CaAlSiN3 exhibits a forbidden gap of 4.91 eV.

The forbidden gap of AlN is approximately 6.2 eV.

Sr2Si5N8 is characterized by a forbidden gap of around 4.68 eV.

What is the forbidden gap of BaYSi4N7? It is 4.9 eV.